What is the gap of ZnCu1.6Ag0.4SnSe4? It is 0.95 eV. UCu5 is a metal, with no gap. The gap of CsSnI2Br is approximately 1.4 eV. What is the gap of CsPbBr2Cl? It is around 2.57 eV.